With a forbidden gap of 2.58 eV, Rb2CdP2Se6 is a semiconductor. The forbidden gap in CsCdDySe3 amounts to about 2.57 eV. Zn0.83Cd0.17Se has a forbidden gap of approximately 2.49 eV. For Ag5Cd8, the forbidden gap is zero.